Energy gap
- EuAuAs: 0 eV
- EuIr4In2Ge4: 0.26 eV
- CsEuAsS3: 2.0 eV
- Eu(ZnAs)2: 1.12 eV